| Material | E_g (eV) |
|---|---|
| PrO2 | 2.0 |
| PrNi5 | 0 |